Copper(II) tetracyanonickelate (CuNi(CN)4) is characterized by a band gap of about 2.7 eV.

Trinickel disulfide (Ni3S2) is metallic, so its band gap is 0 eV.

Ni3Sn2S2 has no band gap: it is a metal.

UNi2Ga is a metal ($E_g$ = 0 eV).